Sn3PO4F3 is known to have a band gap of 4.31 eV.

Bismuth oxide fluoride (BiOF) is characterized by a band gap of approximately 3.6 eV.

Pb2TiOF(SeO3)2Cl is characterized by a band gap of 3.34 eV.

The accepted value for the band gap of SmSF is 2.53 eV.

Rubidium fluoride ($E_g$ = 10.3 eV) is an insulator.

It takes 4.1 eV to lift an electron across the band gap of RbPbCO3F.